Bandgap
- Li2CdSiS4: 3.76 eV
- LiIn2CuSe4: 1.5 eV
- Li2ZnGeSe4: 2.5 eV
- Cu3LiSn2O6: 2.2 eV